## KBaVO4 (Pnma)
Experimental results
unit cell: a = 7.774 Å, b = 5.899 Å, c = 10.375 Å, 16.99 Å³ per atom

## YBiPd (F-43m)
Experimental results
unit cell: a = 6.64 Å

## C2H4O2N (Pbca, 120 K)
Experimental results
unit cell: a = 6.506 Å, b = 7.263 Å, c = 12.772 Å, 8.38 Å³ per atom

## SiO2 (C2/c)
Experimental results
unit cell: 11.39 Å³ per atom

## Bi2Te3 (R-3m, rhombohedral tetradymite, hexagonal setting)
Experimental results
unit cell: a = 4.386 Å, c = 30.495 Å

## RbSb3Se5 (P21/c)
Experimental results
unit cell: 29.61 Å³ per atom

## Pt5Se4 (P21/c)
Experimental results
unit cell: 18.35 Å³ per atom

## CsPbF3 (Pm-3m, powder, 298 K)
Experimental results
unit cell: a = 4.803 Å

## Zn0.678Fe0.322S (P63mc)
Experimental results
unit cell: a = 3.832 Å, c = 6.294 Å

## H9PdC3SClO (P21/c, 100 K)
Experimental results
unit cell: 10.75 Å³ per atom

## CsGdZnSe3 (Cmcm, 153 K)
Experimental results
unit cell: a = 4.168 Å

## LaCrO2.72N0.28 (Pnma)
Experimental results
unit cell: b = 7.768 Å

## FeS1.99974P0.00026 (Pa-3)
Experimental results
unit cell: a = 5.417 Å

## K2SrTh2Mo6O24 (P-1, 293 K)
Experimental results
unit cell: 14.57 Å³ per atom

## CsFe2S3 (Cmcm)
Experimental results
unit cell: a = 9.519 Å, b = 11.583 Å, c = 5.482 Å, 25.18 Å³ per atom

## BaSi2O5 (C2/c, powder)
Experimental results
unit cell: a = 23.232 Å, b = 4.665 Å, c = 13.637 Å

## CaPH5O6 (Cc, 50 K)
Experimental results
unit cell: 9.34 Å³ per atom

## Ba2ZnSi2O7 (C2/c, 293 K)
Experimental results
unit cell: 14.81 Å³ per atom

## NdNbO4 (C2/c)
Experimental results
unit cell: b = 11.28 Å

## TmAu (Pm-3m)
Experimental results
unit cell: a = 3.52 Å, 21.80 Å³ per atom

## H5C6I3N4 (P21/c, 296 K)
Experimental results
unit cell: 16.69 Å³ per atom

## TiNiO3 (R3c, film)
Experimental results
unit cell: a = 5.039 Å, c = 13.84 Å

## Ge3F8 (P21/c, 100 K)
Experimental results
unit cell: a = 4.979 Å

## NpB2C (R-3m, ThB2C-type rhombohedral, hexagonal setting, 295 K)
Experimental results
unit cell: a = 6.532 Å, c = 10.769 Å